YVSe2O8 has a 2.7 eV energy gap.

FeNb4Se8 has an energy gap of 0 eV. It is a metal.